The valence and conduction bands of K₄Hf₃Se₁₄ are separated by approximately 2.02 eV. BaHgGeSe₄ (E_g = 2.49 eV) is a semiconductor. It takes around 1.55 eV to lift an electron across the forbidden gap of Ag₂In₂GeSe₆. What is the forbidden gap of AgAsSe₂? It is 0.9 eV.